Measured properties

Researchers measured PbTe (Fm-3m, 10 K) and found that its elastic constant C12 is 4.38 GPa.

Researchers measured CH4N2S (Pnma, give or take 0.2, at 280 K, by thermal diffuse x-ray scattering, on a single crystal) and found that its elastic constant C12 is 2.1 GPa.

When Te (P3221) is measured, the elastic constant C12 is 8 GPa.

Researchers measured Au (Fm-3m) and found that its elastic constant C12 is 161 GPa.

Researchers measured Na0.968Ca0.032Al0.968Mg0.032Si2O6 (C2/c) and found that its elastic constant C12 is 85 GPa.

Researchers measured Bi (R-3m, 4.2 K) and found that its elastic constant C12 is 24.5 GPa.

When MgO (Fm-3m, rock salt, 300 K) is measured, the elastic constant C12 is 96.4 GPa.

Researchers measured BaO (Fm-3m) and found that its elastic constant C12 is 50 GPa.

Researchers measured GeO2 (P3121) and found that its elastic constant C12 is 25.1 GPa.

Researchers measured GaSb (F-43m, at 298 K, from ultrasonic wave velocities) and found that its elastic constant C12 is 40.3 GPa.

When NiAl (Pm-3m) is measured, the elastic constant C12 is 137 GPa.

Researchers measured SrTiO3 (Pm-3m, cubic perovskite) and found that its elastic constant C12 is 104 GPa.

Researchers measured WC (P-6m2) and found that its elastic constant C12 is 254 GPa.

Researchers measured GeO2 (P3221) and found that its elastic constant C12 is 25.1 GPa.

Researchers measured HgSe (F-43m, 300 K) and found that its elastic constant C12 is 43.07 GPa.

When SmS (Fm-3m) is measured, the elastic constant C12 is 11.2 GPa.